Table 4. Band gap of some solids
Material	E_g (eV)
Pt	0
PtGe₂	0
PuB₂C	0
PuC	0
PuS	0.24
PuP	0